| Material | E_g (eV) |
|---|---|
| Pb₃Y | 0 |
| Pb₁₀Ag₃Sb₁₁S₂₈ | 1.39 |
| Pb₂NbO₂(SeO₃)₂Cl | 3.67 |
| PbSb₂S₄ | 1.13 |
| PbTa₄O₁₁ | 3.8 |
| Pb₅Sb₄S₁₁ | 1.32 |
| Sr1.3Pb0.7GeSe4 | 1.65 |
| PbGa₂S₄ | 2.38 |
| Pb3.0SBr2.6I1.5 | 2.33 |
| PbIn₆Te₁₀ | 1.08 |